formula	unit cell (experimental)
DyVO4 (I41/amd)	a = 7.143 Å, c = 6.313 Å, 13.42 Å³ per atom